The accepted value for the band gap of VMoO5 is approximately 1.6 eV. Na2Te3Mo3O16 is a semiconductor whose band gap is about 2.95 eV. BMo2 has a band gap of 0 eV. It is a metal. MoGe2 is a metal (E_g = 0 eV). The conduction band of Mo4Ru2Se8 lies about 1.3 eV above its valence band. Bi2MoO6 is a semiconductor with a band gap of around 2.7 eV. E_g(Ag2Mo3Te3O16) = 2.85 eV. MoBe12 has no band gap: it is a metal. YbMo6Se8 is a metal (E_g = 0 eV). MoTe2 is characterized by a band gap of approximately 1.0 eV.